zinc iodate (Zn(IO3)2)
Forbidden gap: 3.9 eV

lanthanum manganite (LaMnO3)
Forbidden gap: 1.1 eV

Bi4Cl3IO4
Forbidden gap: 2.24 eV

Ca5Mg4(VO4)6
Forbidden gap: 2.59 eV

Ba2CdTeO6
Forbidden gap: 3.3 eV

GaFeO3
Forbidden gap: 2.7 eV